| Crystal | Bandgap (eV) |
|---|---|
| YTaO4 | 5.1 |
| CsNdTa2O7 | 4.4 |
| GaTaO4 | 4.61 |
| Ti75Ta25 | 0 |
| NiTa2 | 0 |
| SmTaO4 | 3.68 |
| Ta3Pb | 0 |
| CuTaN2 | 1.5 |
| LiNb0.25Ta0.75O3 | 4.18 |
| TaCuS3 | 1.24 |